Another example is Cs2Ga2Se5, with a band gap of 2.08 eV. Going from CuGaSSe to Cd2GaAgS4, the band gap rises from 2.08 eV to 2.28 eV. The conduction band of AgGaSe2 lies 1.8 eV above its valence band.